| formula | value [GPa], lab-measured |
|---|---|
| Fe3Sn2 (R-3m, 300 K): Approximate pressure at which the ferromagnetic signal of Fe3Sn2 along c (Fe K-edge XMCD in 1.3 T) collapses on compression at 300 K; it stays strong below this pressure | 20 |
| MnHO2 (P21/c, powder): Pressure at which monoclinic P21/c manganite was observed to transform to an orthorhombic phase, on compression up to 70 GPa | 47 |
| As (Cmce): Pressure at which orthorhombic black arsenic begins to transform to rhombohedral gray arsenic on compression at room temperature; the two coexist up to 4.09 GPa and the change is complete at 4.92 GPa | 1.51 |
| RuO2 (Pa-3): Pressure just below which compressed rutile RuO2 (by then distorted to the orthorhombic CaCl2 type) transforms to the cubic high-pressure phase, indexed as fluorite in this work and later identified as Pa-3; the rutile-type forms persist at lower pressure | 13 |
| Lu (P63/mmc): Pressure (±5 GPa) at which compressed lutetium, hcp at ambient pressure, transforms from its high-pressure double-hcp structure to the distorted-fcc (hR24) structure on increasing pressure | 88 |
| B13C2 (R-3m, 293 K): Bulk modulus of the B12 icosahedron alone, from the fall of its volume under quasi-hydrostatic compression up to 68 GPa (uncertainty 23 GPa); the icosahedron shrinks at the same rate as the whole cell | 239 |
| Si3N4 (P63/m, powder): Zero-pressure bulk modulus K0 = -V dP/dV of beta-Si3N4 at room temperature, from a third-order Birch-Murnaghan fit to the fall in cell volume between 0 and 37 GPa (uncertainty 2 GPa) | 273 |
| Hf (P6/mmm, hexagonal omega to bcc (beta), 300 K): omega to beta, completion on compression | 67.4 |
| Cd2Re2O7 (Fd-3m, powder, distorted pyrochlore): recovery of inversion symmetry at low temperature | 4.2 |
| BiNi0.5Ti0.5O3 (Pna21, powder, orthorhombic perovskite): second isostructural transition (Bi shift) | 15 |
| Mg3Sb2 (P-3m1, powder, 295 K): Hydrostatic pressure above which trigonal P-3m1 Mg3Sb2 transforms displacively to a monoclinic C2/m phase, on compression at room temperature | 7.8 |
| CeIrSi3 (I4mm, non-centrosymmetric): antiferromagnetic order vanishes (quantum critical point), superconducting Tc maximal | 2.6 |
| Si (Fd-3m, powder): Zero-pressure bulk modulus of Si after the change from the diamond structure to BC8 (Si-III, Ia-3): 120 ± 10 GPa. This is the modulus of the BC8 phase itself, not a difference; it is higher than the 101.5 GPa that the same table lists for diamond Si from separate work | 120 |
| SiO2 (P41212): Bulk modulus of alpha-cristobalite, -V dP/dV at zero pressure and room temperature, from the fall of its cell volume under hydrostatic pressure up to 1.6 GPa (third-order Birch-Murnaghan fit, with K' = 9) | 11.5 |
| C (Fd-3m): Elastic constant C13, coupling in-plane and c-axis strain, of carbon as hexagonal graphite (layered sp2, P63/mmc) instead of cubic diamond, at room temperature. This is graphite's own value, not a difference | 0 |
| ThGeO4 (I41/a, powder, scheelite, 300 K): scheelite to M-fergusonite, onset on compression (reversible) | 26 |